RbSb's band gap is 0.88 eV.

How wide is the band gap in DyNiSb? It's around 0.13 eV.

What is the band gap of Ba2GdSbO6? It is approximately 4.46 eV.

The valence and conduction bands of K6Sb12O18(SbS3)2 are separated by about 2.25 eV.

EuAuSb is a metallic conductor, and has no band gap.

BiSnSbO6's band gap is 2.83 eV.

Cs3Bi0.96Sb1.04Br9 possesses a band gap of 2.47 eV.

Consider IrSb2, which has a band gap of around 0.98 eV.

Consider cobalt triantimonide, which has a band gap of 0.23 eV.

Li3Sb (hexagonal) has a 1.0 eV band gap.